Ba0.5Sr0.5Nb2O6
Band-gap energy: 3.4 eV

bismuth calcium niobate
Band-gap energy: 3.46 eV

GaNb₄Se₈
Band-gap energy: 0.12 eV

bismuth titanate niobate
Band-gap energy: 3.1 eV